Another example is Ti0.96Cu0.04O2, with a bandgap of around 3.06 eV.

BaCu2S2 has a wider bandgap (2.3 eV) than Cu3NaSn2O6 (2.2 eV).

CuZr2 is metallic, so its bandgap is 0 eV.

The accepted value for the bandgap of Cu2FeSnS4 is 1.5 eV.

Cu3NbS3.2Se0.8 exhibits a bandgap of around 2.43 eV.

Na3Cu4S4 has no bandgap: it is a metal.

EuCu2SnSe4 is characterized by a bandgap of 1.55 eV.

How wide is the bandgap in Cu2.06Zn1.02Ge0.57Si0.41Se4? It's 1.54 eV.

LaNi2Cu3 has a bandgap of 0 eV. It is a metal.